La3Sb4Au3 is known to have a band gap of 0.15 eV. LaSF has a band gap of 2.8 eV. LaPt4Ge12 is a metallic conductor, and has no band gap. LaPt2Si2 is a metallic conductor, and has no band gap.